With a band gap of 1.8 eV, YbTe is a semiconductor. Cd0.9766Zn0.0234Te's band gap is approximately 1.51 eV. Consider Hg3In2Te6, which has a band gap of 0.72 eV. Consider Li2GeTeO6, which has a band gap of about 4.65 eV. RuSb2Te and Ba3Zn6(TeO6)(Si2O7)2 have band gaps of 1.2 and 4.4 eV, respectively.